IrGe has no band gap: it is a metal.

How wide is the band gap in Hg2GeSe4? It's approximately 1.17 eV.

For Ge12Pt4Th, the band gap is zero.

Mo3Ge is a metal, with no band gap.